Band gap
- CePd5Al2: 0 eV
- PdCoO2: 0 eV
- PuPd3: 0 eV
- Pd3P: 0 eV
- Pd3Bi2Se2: 0 eV
- CePd2Ga: 0 eV
- GePdYb: 0 eV
- SrPd3O4: 0.22 eV
- PdPS: 1.4 eV
- LaPd2Ge2: 0 eV